The accepted value for the band gap of Mn0.5Cd0.5S is 2.24 eV.

The band gap of MnV2O6 is about 1.31 eV.

AgMnO2's band gap is 1.43 eV.

Ni3Mn has a band gap of 0 eV. It is a metal.

Eg(Hg0.85Mn0.15Se) = 0.41 eV.

How wide is the band gap in MnTe? It's 1.3 eV.